AgTe is characterized by a band gap of 0.73 eV.

With a band gap of about 2.5 eV, Al₂Te₃ is a semiconductor.

For MnZnTe₂, Eg = 2.0 eV.

Sc₆FeTe₂ has a band gap of 0 eV. It is a metal.

For In₂Te₃, Eg = 1.0 eV.

CaTe (Eg = 4.1 eV) is a wide-gap material.

Rb₂TeCl₆ has a 2.38 eV band gap.

MgTe exhibits a band gap of 3.5 eV.

SiSbTe₃ is a semiconductor whose band gap is around 0.6 eV.

What is the band gap of Cd0.908Zn0.092Te? It is 1.56 eV.